Mo8P5 has no bandgap: it is a metal. Mo2N has a bandgap of 0 eV. It is a metal. Ga2Mo2C is a metal, with no bandgap. GaMo3 has a bandgap of 0 eV. It is a metal. MoIr has a bandgap of 0 eV. It is a metal. Another example is Zn2Mo3O8, with a bandgap of 1.9 eV.